Table 1. Band gap of some solids
Material	Eg (eV)
Tl2SiSe3	2.1
TlBiS2	0.4
TlBiP2S6	1.81
La3Tl	0